The conduction band of Bi0.6Dy0.4VO4 lies around 2.62 eV above its valence band.

PrV2Al20 is a metallic conductor, and has no band gap.

Consider VAl(TeO4)2, which has a band gap of around 2.9 eV.

Sr2V2Se3O13 is a semiconductor. Its band gap is around 2.96 eV.